Table 2. Gap of some solids
Material	E_g (eV)
magnesium molybdate	4.97
Fe₂Mo₃O₈	1.0
CaMo₆S₈	0
Sr₂CaMoO₆	2.7
BaMo₆Se₈	0
molybdenum monocarbide	0
YMoB₄	0.28
LiMo₆S₈	0
MoRe	0
Mo₅Ge₃	0